Reported measurements

composition, source, unit cell
TbSi2Os2 (I4/mmm), experimental, "a = 4.122 Å, c = 9.675 Å, 16.44 Å³ per atom"
BiSBr0.749Cl0.251 (Pnma), experimental, "a = 8.082 Å, b = 4.045 Å, c = 9.852 Å"
MnSbRh (F-43m), experimental, "a = 6.145 Å, 19.34 Å³ per atom"
"CdCr2Se4 (Fd-3m, cubic spinel, 300 K)", experimental, a = 10.74 Å